Ba3Sc0.5In1.5O5Cu2S2
Bandgap: 2.09 eV

Tl0.8In0.8Sn0.2Se2
Bandgap: 1.79 eV

Al0.08In1.92Se3
Bandgap: 1.8 eV

U2Pt2In
Bandgap: 0 eV

Ga0.878In0.122As0.113Sb0.887
Bandgap: 0.58 eV

GaInO3
Bandgap: 3.3 eV

InNi3
Bandgap: 0 eV

CsInTe2
Bandgap: 2.16 eV

Cu0.88Ag0.1InTe2
Bandgap: 0.96 eV

indium arsenide (InAs)
Bandgap: 0.36 eV